Reported measurements

As measured, Pd (Fm-3m, 0 K) is found to have an elastic constant C11 of 234.1 GPa.